Ti2Co has an energy gap of 0 eV. It is a metal.

The energy gap of Ti0.9375V0.0625O2 (2.91 eV) is narrower than that of K0.8Ti1.73Li0.27O4 (3.79 eV).

Nb0.1Ti0.9 is metallic, so its energy gap is 0 eV.